With a band gap of 1.8 eV, dicobalt trioxide is a semiconductor. The accepted value for the band gap of barium calcium tungstate (Ba2CaWO6) is approximately 3.6 eV. Consider Hg(CNO)2, which has a band gap of about 4.4 eV. Beryllium aluminate is known to have a band gap of 9.0 eV. Another example is K2Ce(PO4)2, with a band gap of 2.46 eV. Holmium vanadate (HoVO4) is a wide-gap material with a band gap of 3.79 eV.